Cs2Hg3S4 is characterized by a band gap of around 2.81 eV. PbGa2GeS6 is a semiconductor whose band gap is about 2.37 eV. Ag3SbS3 has a wider band gap (1.8 eV) than Li2NiSn3S8 (1.35 eV). With a band gap of around 1.33 eV, CuPbAsS3 is a semiconductor. Co0.3333TiS2 is a metal (Eg = 0 eV). For OsS2, Eg = 2.0 eV. Eg(Cu2PbGeS4) = 1.55 eV. The accepted value for the band gap of InPS4 is 3.44 eV. Hg3S2Cl2 possesses a band gap of about 2.56 eV.